| Compound | $E_g$ (eV) |
|---|---|
| LaRhGe3 | 0 |
| YRh3B | 0 |
| Rh17S15 | 0 |
| Rh7B3 | 0 |
| Sc6RhTe2 | 0 |
| RhAsSb | 0.4 |
| BiRh | 0 |
| RhSe2 | 0.6 |
| Rh2O3 (I) | 1.4 |
| CeRh | 0 |